| composition | unit cell, measured |
|---|---|
| Al2O3 (R-3c, alpha-Al2O3 (corundum), (hexagonal setting, 298 K) | c = 13 Å |
| C14H8O6U (C2/m, 293 K) | 11.6 Å³ per atom |
| Sr2Nb5O9 (P4/mmm, 293 K) | a = 4.14 Å, c = 12.04 Å, 12.9 Å³ per atom |
| Rb2C12ON18H6 (C2/c) | 13.3 Å³ per atom |
| Sr2SnSe3F2 (Pnma) | a = 6.11 Å, b = 19.45 Å, c = 6.11 Å, 22.7 Å³ per atom |
| EuRu2As2 (I4/mmm, polycrystal) | a = 4.17 Å, c = 10.78 Å |
| LaMn2Si2 (I4/mmm) | a = 4.11 Å, c = 10.61 Å, 18.0 Å³ per atom |
| KPrTe2 (R-3m) | c = 24.4 Å |
| TaFeGa (P63/mmc) | c = 8.04 Å |
| Ag2S (P21/c, polycrystal) | a = 4.23 Å, b = 6.93 Å, c = 8.28 Å |
| Bi0.95Sr0.05FeO3 (R3c, nanostructure) | a = 5.58 Å, c = 13.83 Å |
| Ba4Eu4Zn3PtO15 (P63mc) | a = 11.65 Å, c = 6.78 Å, 14.8 Å³ per atom |
| C8H12IN3 (P-1, 143 K) | 11.4 Å³ per atom |
| MgO (Fm-3m, powder, rock salt) | a = 4.2 Å |
| TlCuPSe3 (P21/c, 175 K) | 24.7 Å³ per atom |
| MnPH6NO5 (Pmn21, 295 K) | a = 5.73 Å, b = 8.82 Å, c = 4.91 Å, 8.9 Å³ per atom |